The band-gap energy is 0.82 eV for TlSbSe₂ and 0.54 eV for KSnSb.